Ni4Mo is metallic, so its band gap is 0 eV. CeNi5 is a metal (E_g = 0 eV). NiTa3S6 has a band gap of 0 eV. It is a metal. TaNi2Al has a band gap of 0 eV. It is a metal. The accepted value for the band gap of La2MnNiO6 is 1.4 eV. The band gap of Ni21Zr8 is 0 eV, as it is metallic.